How wide is the band gap in CsPbBr2.7Cl0.3? It's 2.36 eV.

E_g(Cs5P5Se12) = 2.17 eV.

CsPbBr0.3Cl2.7 is known to have a band gap of 2.86 eV.

Take the band gap of Cs3Sb0.26Bi1.74Cl9 to be 2.95 eV.

Take the band gap of Cs3Bi0.96Sb1.04Br9 to be 2.47 eV.

Cs2Ga2S5 is a semiconductor whose band gap is 2.91 eV.

CsBi4Te6 is known to have a band gap of around 0.1 eV.

For Cs2SnCl2.35Br3.65, the band gap is about 3.4 eV.

How wide is the band gap in Cs2SnCl2.97Br3.03? It's 3.59 eV.

Cs5Cu3Cl6I2 exhibits a band gap of 3.74 eV.